Band gap
- Cs3Bi2Br4.48Cl4.52: 2.78 eV
- SrCl2: 7.5 eV
- Cs2NaInCl6: 4.9 eV
- CoSn3: 0 eV
- CoGe: 0 eV
- CoP2: 0.34 eV